For HgMg, the band gap is zero. LiMgP ($E_g$ = 2.43 eV) is a semiconductor. Cd0.56Mg0.44Se exhibits a band gap of 2.7 eV. YMg2Cu9 has a band gap of 0 eV. It is a metal.